Cu2GeS0.6Se2.4
Band gap: 1.07 eV

Cu2ZnSn0.1Ge0.9S4
Band gap: 2.2 eV